Table 5. Band gap of some solids
Material	$E_g$ (eV)
CeC2	0
MoVC	0
CuSCN	3.5
Cr3C2	0
C24H66N6O3Bi3I17	1.59
Nb2GeC	0
V6C5	0
ThC	0
RbC8	0
C26H16	1.4